KThCuS3 has a band gap of around 2.95 eV.

Ru2Th has no band gap: it is a metal.